Reported measurements

In the laboratory, V1.6Cr0.4GaC (P63/mmc, 295 K) shows a unit cell of a = 2.93 Å, c = 12.827 Å.
According to lab measurements, MgH1.7F0.3 (P42/mnm, rutile solid solution, tetragonal, 300 K) has a unit cell of a = 4.542 Å, c = 3.03 Å.
In the laboratory, CaCo0.624Ni1.266As2 (I4/mmm) shows a unit cell of a = 4.037 Å, c = 10.017 Å.
According to lab measurements, C7H5BrN2S (P-1, 291 K) has a unit cell of 13.15 Å³ per atom.
In the laboratory, As2Pd (Pa-3) shows a unit cell of a = 5.979 Å, 17.81 Å³ per atom.
In the laboratory, TlHg5Cl11 (C2/m) shows a unit cell of 27.67 Å³ per atom.
In the laboratory, LuRhO3 (Pnma, powder) shows a unit cell of a = 5.67 Å, b = 7.512 Å, c = 5.185 Å.
According to lab measurements, H4C6SIClO2 (P21/c, 93 K) has a unit cell of 14.19 Å³ per atom.